Yttrium(III) phosphide has a gap of approximately 1.0 eV.

Take the gap of cadmium diphosphide to be approximately 2.02 eV.

Take the gap of Te2P2O9 to be 4.3 eV.

It takes around 0.43 eV to lift an electron across the gap of trithorium tetraphosphide (Th3P4).

For Zn2PN3, the gap is 3.7 eV.

For osmium diphosphide (OsP2), E_g = 1.2 eV.

Cobalt diphosphide (CoP2)'s gap is about 0.34 eV.

SrFe2P2 has no gap: it is a metal.

How wide is the gap in BiPO4 (P21/c)? It's around 3.85 eV.

How wide is the gap in germanium monophosphide? It's around 0.9 eV.